| Material | $E_g$ (eV) |
|---|---|
| Ni₃V₂O₈ | 2.29 |
| NiPSe₃ | 1.2 |
| Ni₂B | 0 |
| La₆Ni₆P₁₇ | 0 |
| YbNi₄As₂ | 0 |
| Li0.062Ni0.938O | 3.89 |
| DyNiSb | 0.13 |
| SrNiSn₃ | 0 |
| U₃Ni₃Sn₄ | 0 |
| Ni₃ZnN | 0 |